Reported measurements

Measurements on Bi4O7 (P-1, powder, 295 K) yield a unit cell of a = 6.725 Å, b = 6.995 Å, c = 7.796 Å.